Ga(IO3)3
Band gap: 3.94 eV

Ga0.2In1.8Se3
Band gap: 1.98 eV

Cu0.665Ga0.635Ge0.36S2
Band gap: 2.28 eV

CuGa0.95In0.05S2
Band gap: 2.41 eV

Cu0.88Ga0.815Ge0.17S2
Band gap: 2.15 eV

SrGa2Te4
Band gap: 0.93 eV

Ga2SnTa5
Band gap: 0 eV

Ga2O3 (β)
Band gap: 4.85 eV

La3Ga5.5Nb0.5O14
Band gap: 3.95 eV

In0.91Ga0.09As
Band gap: 0.47 eV